Ti3Cu3O (Fd-3m): Solubility limit of Al replacing Cu in cubic Ti3Cu3O, as a percentage of all atoms: the Fd-3m structure is kept up to this Al content, which corresponds to Ti3Cu2AlO, with Al on the 16-fold Wyckoff c site | measured | value 15 at% Al